Some typical values of the forbidden gap are 2.8 eV for CsSnCl3, 3.2 eV for TlCl, 3.2 eV for AgCl and 3.34 eV for Pr3WO6Cl3.